| Material | Eg (eV) |
|---|---|
| Hg5In2Te8 | 0.7 |
| HgCl2 | 4.4 |
| Hg | 0 |
| Tl2Hg3Te4 | 0.9 |
| YHg3 | 0 |
| Hg2TeBr3 | 2.03 |